| Compound | $E_g$ (eV) |
|---|---|
| Pt5Th | 0 |
| KThCuS3 | 2.95 |
| Co3Th7 | 0 |
| CuTh2 | 0 |